Band-gap energy
- Ni₃Th₇: 0 eV
- NiNb₃S₆: 0 eV
- nickel phosphorus triselenide: 1.2 eV
- Ni(HO)₂: 3.5 eV
- K(NiS)₂: 0 eV
- LaNiSi: 0 eV